KF is an insulator. Its forbidden gap is 10.8 eV.

BaSF has a 2.7 eV forbidden gap.

BaFMgBi is characterized by a forbidden gap of 0.9 eV.

Consider K₂Pb₃C₃O₉F₂, which has a forbidden gap of about 4.32 eV.

It takes about 11.5 eV to lift an electron across the forbidden gap of NaF.

Ba₅(BO₃)₃F is known to have a forbidden gap of approximately 5.3 eV.